CsBr
Gap: 7.3 eV

CsZn0.25W1.75O6
Gap: 3.5 eV

CsBiGeS4
Gap: 2.28 eV

CsZnLaTe3
Gap: 2.12 eV

Cs2TeBr4I2
Gap: 1.73 eV

Cs2TiAg2S4
Gap: 2.44 eV